Bandgap
- Ag6HgSiSe6: 1.0 eV
- cesium silver antimony bromide (Cs2AgSbBr6): 1.64 eV
- Ag3AuSe2: 0.9 eV
- AgGaO2 (β): 2.18 eV
- silver orthothiophosphate (Ag3PS4): 2.43 eV
- AgHgAsS3: 1.9 eV
- Cs2TiAg2S4: 2.44 eV
- AgIn5S8: 1.8 eV
- Ag5Zn8: 0 eV
- Ag4Ge: 0 eV